Mn4Si7 is known to have a bandgap of 0.6 eV.

LaOMnAs is a semiconductor whose bandgap is 1.07 eV.